- InP (F-43m, nanostructure, zinc blende (with some twins and stacking faults), CW photoluminescence, 300 K): band gap (experimental) 1.36 eV
- LiNb3O8 (P21/c, powder, optical absorption edge): band gap (experimental) 3.89 eV
- PrVO4 (I41/amd, optical absorption): band gap (experimental) 3.06 eV
- Mg0.14Ga1.86O3 (C2/m, beta (monoclinic), UV-vis absorption, 300 K): band gap (experimental) 5.08 eV
- HfO2 (P21/c, film, 2.8 nm, photoemission plus inverse photoemission): band gap (experimental) 5.86 eV
- Al0.24Ga0.76As (P63mc, photoluminescence peak, 2 K): band gap (experimental) 1.69 eV
- Ti0.074Ga1.926O3 (R-3c, corundum (alpha), UV-vis transmittance): band gap (experimental) 4.88 eV
- Sb2Se3 (Pnma, nanostructure, external quantum efficiency): band gap (experimental) 1.24 eV
- CaSnO3 (Pnma, powder, diffuse reflectance): band gap (experimental) 4.6 eV
- CsNbWO6 (Fd-3m, diffuse reflectance): band gap (experimental) 3.5 eV
- LaTaON2 (C2/m, powder, monoclinic perovskite, UV-vis diffuse reflectance): band gap (experimental) 1.95 eV
- Ga2HgS4 (I-4): band gap (experimental) 2.79 eV